RbCuTeS3 is characterized by a band gap of approximately 1.95 eV. Zinc indium telluride (ZnIn2Te4) is characterized by a band gap of 1.4 eV. Pr2TeO2 is a semiconductor with a band gap of 2.6 eV. GST-225 (E_g = 0.5 eV) is a semiconductor. Cd0.9766Zn0.0234Te is characterized by a band gap of approximately 1.51 eV. Another example is Cd0.9432Zn0.0568Te, with a band gap of 1.55 eV.